Bandgap
- Rb2Gd4Cu4S9: 1.94 eV
- Cu2BaSnSe2S2: 1.63 eV